For copper(II) orthovanadate (Cu3V2O8), $E_g$ = 2.0 eV. V11Ge8 is metallic, so its band gap is 0 eV. Potassium metavanadate's band gap is 3.1 eV. BiZn2VO6 is characterized by a band gap of 2.4 eV. The accepted value for the band gap of manganese(II) metavanadate (MnV2O6) is approximately 1.31 eV. For Ti0.9375V0.0625O2, the band gap is 2.91 eV.